It takes 1.82 eV to lift an electron across the energy gap of FeAgO2.

Dy(FeGe)2 has no energy gap: it is a metal.

What is the energy gap of FeNb4Se8? It has none, as it is a metal.

K2Fe4O7 is characterized by an energy gap of 1.44 eV.

The energy gap of TaFe2 is 0 eV, as it is metallic.

The energy gap of GeFe2O4 is about 2.3 eV.